Task: give the experimental result for TaSi2 (P6422, elastic).
Answer: Debye temperature 552 K

Task: give the experimental result for Mn2Ta (P63/mmc, polycrystal, calorimetric).
Answer: Debye temperature 370 K